Values from experiment

As measured, Al0.5Ga0.5N (P63mc, optical absorption) is found to have a band gap of 4.9 eV.

As measured, BaNb2O6 (C2221, powder, diffuse reflectance) is found to have a band gap of 3.8 eV.

As measured, Bi1.5Sb0.5Te1.7Se1.3 (R-3m, tetradymite-type solid solution, pump-probe time-resolved ARPES, 300 K) is found to have a band gap of 0.2 eV.

NaIn0.9Fe0.1O2 (R-3m, rhombohedral delafossite, diffuse reflectance spectroscopy (Kubelka-Munk)) was studied experimentally, and its band gap equals 2.8 eV.